Table 8. Forbidden gap of some solids
Material	Eg (eV)
K2Sn2S5	2.36
Ti(SnO2)2	1.5
SnTa3	0
Cs2HgSn3S8	2.72